Table 7. Energy gap of some solids
Material	$E_g$ (eV)
NbRe	0
Nb₄N₃	0
silver niobium oxide	2.8
LiNb0.11Ta0.89O3	4.01